The band gap is 5.93 eV for KZn2BO3Br2, 6.0 eV for La2O3, 3.5 eV for CsZr0.5W1.5O6, 3.2 eV for BiOIO3, 3.25 eV for CeNbO4, 3.52 eV for Sr2TiO4, 1.28 eV for YMnO3, 1.97 eV for Cu2WO4, 2.17 eV for LaBiFe2O6 and 3.95 eV for La3Ga5.5Nb0.5O14.